BaMn2Bi2 (I4/mmm, at 4 K, by inelastic neutron scattering, on coaligned single crystals) | measured | highest magnon energy 55 meV
NiBr2 (R-3m, at 3 K, by inelastic neutron scattering, on a single crystal) | measured | highest magnon energy 28.5 meV